The band gap is 2.38 eV for Yb2S3, 2.61 eV for CsYbZnS3, 1.8 eV for YbTe, 0 eV for YbInCu4, 0 eV for YbMo6Se8 and 1.35 eV for YbSe.